Mo6S8 is a metal (E_g = 0 eV). The valence and conduction bands of MgYb2S4 are separated by 2.5 eV. Consider Tl2S5, which has a band gap of 1.5 eV. It takes approximately 0.93 eV to lift an electron across the band gap of Cu2Sn3S7. Consider CsHfCuS3, which has a band gap of about 1.7 eV. The accepted value for the band gap of Cu2GeS1.8Se1.2 is around 1.43 eV.